Experimental results

BaPtAs2 (Cmcm) was studied experimentally, and its unit cell equals a = 4.66 Å, b = 17.119 Å, c = 4.608 Å.
OsCl2O (Immm) was studied experimentally, and its unit cell equals c = 11.083 Å.
Tb2Ni2Zn (Immm) was studied experimentally, and its unit cell equals a = 4.209 Å, b = 5.366 Å, c = 8.165 Å.
As measured, KMn6P7O24 (P21/m) is found to have a unit cell of 11.82 Å³ per atom.